composition, source, melting point [K]
W (Im-3m), lab-measured, 3695
Mg4Ta2O9 (P-3c1), lab-measured, 2098
ZrC (Fm-3m), lab-measured, 3803
NaF (Fm-3m), lab-measured, 1269
MnP (Pnma), lab-measured, 1413
"NaK2Sb (P63/mmc, polycrystal)", lab-measured, 891
"C10H10Fe (P21/c, powder)", lab-measured, 447.8
K3Bi2 (C2/c), lab-measured, 718
"GdF3 (P63/mmc, powder)", lab-measured, 1525
La3S4 (I-43d), lab-measured, 2383
LiIn (Fd-3m), lab-measured, 908
C14H16CuF12N2O2 (Pna21), lab-measured, 425
AgVO3 (C2/m), lab-measured, 749
La2Ti2O7 (Cmcm), lab-measured, 2063
Ag2Te (Im-3m), lab-measured, 1233
Sr2AlNbO6 (Fm-3m), lab-measured, 2063